Ba2CoO2Ag2Se2
Band gap: 1.49 eV

Ag8SiSe6
Band gap: 0.97 eV

AgCd2GaSe4
Band gap: 1.7 eV

Ag2BaSiSe4
Band gap: 1.83 eV

Ag3CuS2
Band gap: 1.05 eV

AgTe4Au
Band gap: 0 eV